Table 3. Band gap of some solids
Material	$E_g$ (eV)
diiron arsenide	0
vanadium arsenide (VAs)	0